Laboratory data

By experiment, one obtains for NbCoSn (F-43m) a unit cell of a = 5.947 Å, 17.53 Å³ per atom.
By experiment, one obtains for ZnS (P63mc) a unit cell of a = 3.82 Å, c = 24.96 Å, 19.71 Å³ per atom.
By experiment, one obtains for NaGa(SiO3)2 (C2/c, 295 K) a unit cell of a = 9.555 Å, b = 8.701 Å, c = 5.269 Å.
By experiment, one obtains for C14H8N2 (P21, 173 K) a unit cell of a = 3.78 Å, b = 11.368 Å, c = 12.089 Å.
By experiment, one obtains for ZrSiRu (P-62m) a unit cell of a = 6.684 Å, c = 3.672 Å, 15.78 Å³ per atom.
Measurements on KCN (Pmmn, powder, 45 K) yield a unit cell of a = 4.187 Å.
By experiment, one obtains for BaEr2ZnO5 (Pnma) a unit cell of a = 12.303 Å, b = 5.697 Å, c = 7.048 Å, 13.72 Å³ per atom.
By experiment, one obtains for Mg0.9Cd0.1CO3 (R-3c) a unit cell of a = 4.664 Å, c = 15.172 Å.
By experiment, one obtains for NaH9C4O7 (P-1, 293 K) a unit cell of 9.69 Å³ per atom.
By experiment, one obtains for Zn2P3H20C4N2O12 (C2/c, 293 K) a unit cell of 9.18 Å³ per atom.
Measurements on Ba4I6O (P63mc, 150 K) yield a unit cell of a = 10.838 Å, c = 8.41 Å, 38.89 Å³ per atom.
Measurements on EuGePd (P21/c) yield a unit cell of 22.18 Å³ per atom.
By experiment, one obtains for DyCrO3 (Pnma) a unit cell of a = 5.52 Å, b = 7.552 Å, c = 5.263 Å, 10.97 Å³ per atom.
Measurements on Gd3NiGaS7 (P63, powder) yield a unit cell of a = 9.605 Å.
Measurements on BaCdPF (P4/nmm, powder) yield a unit cell of c = 9.493 Å.
Measurements on BaCrF5 (P212121, powder) yield a unit cell of c = 13.938 Å.
Measurements on CoGe (P213, film) yield a unit cell of a = 4.63 Å.
By experiment, one obtains for CaSnO3 (Pm-3m) a unit cell of a = 3.8 Å, 10.97 Å³ per atom.
By experiment, one obtains for HfTe3O8 (Ia-3) a unit cell of a = 11.291 Å, 14.99 Å³ per atom.
Measurements on Fe2CoSi (Fm-3m, powder, 295 K) yield a unit cell of a = 5.64 Å.
By experiment, one obtains for Na3P(SeS)2 (I-43m) a unit cell of a = 7.157 Å.
Measurements on MoO3 (Pnma, powder, orthorhombic alpha-MoO3, the setting) yield a unit cell of a = 13.867 Å, b = 3.695 Å, c = 3.957 Å.
By experiment, one obtains for C2H3 (P-1, 190 K) a unit cell of 8.26 Å³ per atom.
By experiment, one obtains for MnInNi2 (Fm-3m) a unit cell of a = 6.068 Å.
By experiment, one obtains for MnGa2Se4 (I-4, defect chalcopyrite) a unit cell of a = 5.677 Å, c = 10.761 Å.
By experiment, one obtains for BaIF (P4/nmm) a unit cell of c = 7.962 Å.
By experiment, one obtains for CdHgO2 (C2/m) a unit cell of 15.04 Å³ per atom.
By experiment, one obtains for Be5Pt (F-43m) a unit cell of a = 5.971 Å.
By experiment, one obtains for Fe2Se3O9 (P63/m, 293 K) a unit cell of a = 7.872 Å, c = 7.326 Å, 14.04 Å³ per atom.
By experiment, one obtains for AgCN4H4 (P-1, 298 K) a unit cell of 10.33 Å³ per atom.
Measurements on Rb2TeW3O12 (P31c) yield a unit cell of a = 7.298 Å, c = 12.064 Å, 15.46 Å³ per atom.
Measurements on FeGa3 (P42/mnm, powder, tetragonal) yield a unit cell of a = 6.267 Å, c = 6.56 Å.